Reported measurements

When SrAl0.6Ga0.4Ge (P-6m2, calorimetric) is measured, the Debye temperature is 292 K.

When Ca2RuO4 (Pbca, orthorhombic S-Pbca layered perovskite, calorimetric) is measured, the Debye temperature is 400 K.

Researchers measured Nb0.8Ta0.2 (Im-3m, calorimetric) and found that its Debye temperature is 257 K.

Researchers measured FeS (P4/nmm, calorimetric) and found that its Debye temperature is 253.7 K.

Researchers measured Sr2Cu0.99Ni0.01O3 (Immm, doped, orthorhombic chain cuprate, calorimetric) and found that its Debye temperature is 443 K.

Researchers measured Ce2Re3Si5 (P4/mnc, tetragonal U2Mn3Si5-type, calorimetric) and found that its Debye temperature is 312 K.

Researchers measured SrPdSi3 (I4mm, polycrystal, calorimetric) and found that its Debye temperature is 359 K.

Researchers measured LaV2Al20 (Fd-3m, ceramic, CeCr2Al20-type cubic, calorimetric) and found that its Debye temperature is 525 K.

Researchers measured Ni2SiO4 (Fd-3m, elastic) and found that its Debye temperature is 708 K.

Researchers measured BaPt4Ge12 (Im-3, polycrystal, calorimetric) and found that its Debye temperature is 209 K.